Reported measurements

compound & method & electronic permittivity \\
\hline
BPO4 (I-4, tetragonal I-4, in the basal plane, 300 K) & experiment & 2.7 \\
SnTe (Fm-3m) & experiment & 45 \\
CoO (Fm-3m, 295 K) & experiment & 5 \\
Bi2Se1.8Te0.7 (R-3m, rhombohedral layered solid solution) & experiment & 27 \\
Cu2O (Pn-3m) & experiment & 6.5 \\
KI (Fm-3m) & experiment & 2.6 \\
Zn2SnO4 (Fd-3m, film) & experiment & 4.1 \\
InAs (F-43m, doped, zinc blende, 300 K) & experiment & 12 \\
BaBiO3 (C2/m) & experiment & 7 \\
TbMnO3 (Pnma, orthorhombic distorted perovskite, along c) & experiment & 5.7 \\
In2FeS4 (Fd-3m) & experiment & 6.8 \\
GaS (P63/mmc, in the basal plane, at 295 K, by far-infrared transmission, on a single crystal) & experiment & 7.2 \\
CeNbO4 (C2/c, polycrystal) & experiment & 4.4 \\